formula & method & value [at.% In] \\
\hline
SnPd3 (Pm-3m, polycrystal): Approximate solubility limit of In replacing Sn in cubic (AuCu3-type) Pd3Sn at 800 °C, as a percentage of all atoms (about 0.4 of the Sn sites); beyond it a tetragonal Al3Ti-type phase forms & experiment & 10 \\